strontium magnesium tungstate (Sr2MgWO6)
Gap: 3.6 eV

Mg3Al2Si3O12
Gap: 8.7 eV